AsI3
Gap: 2.08 eV

IrSi3As3
Gap: 1.2 eV

RuPAs
Gap: 0.8 eV

NbAs
Gap: 0 eV